holmium monobismuthide (HoBi)
Forbidden gap: 0 eV

bismuth monoiodide
Forbidden gap: 0.14 eV

Bi7O5F11
Forbidden gap: 4.05 eV

BiB2O4F
Forbidden gap: 4.43 eV

GdPdBi
Forbidden gap: 0.08 eV

BiOBr0.625I0.375
Forbidden gap: 1.84 eV